Experimental results

composition & method & value [1e19 cm-3] \\
\hline
TePb (Fm-3m, film, 77 K): Maximum free-electron concentration at 77 K produced by doping PbTe with erbium, which acts as an n-type dopant (donor); the same maximum is reported for Ho and Dy & experiment & 1 \\